Some typical values of the band-gap energy are 4.09 eV for KLaTiO4, 2.8 eV for LaZrO2N, 0 eV for LaRu4As12, 4.4 eV for LaGaO3, 0 eV for LaNi2Cu3 and 0.26 eV for La2CoIrO6.